For Li₃Ge₃Se₆, the band gap is 2.08 eV. The valence and conduction bands of GaNb₄Se₈ are separated by 0.12 eV.